| Crystal | $E_g$ (eV) |
|---|---|
| Hg₃AsS₄Cl | 2.41 |
| HgSb₄S₈ | 1.68 |